Take the band gap of GaP0.5As0.5 to be 2.03 eV. It takes about 0.4 eV to lift an electron across the band gap of OsP₄. What is the band gap of PrFe₄P₁₂? It has none, as it is a metal. ScV0.3P0.7O4 is known to have a band gap of 3.94 eV. B₆P possesses a band gap of approximately 3.3 eV. BaNi₂P₂ has a band gap of 0 eV. It is a metal.